Lu0.5Dy0.5VO4 is a wide-gap material with a band gap of 3.64 eV. Dy2O3 possesses a band gap of approximately 5.0 eV. MgDy2S4 is a semiconductor with a band gap of 2.38 eV. The band gap of DyNiSb (0.13 eV) is narrower than that of Cu3DyS3 (1.6 eV). Take the band gap of BaCu3GaS4 to be about 2.2 eV.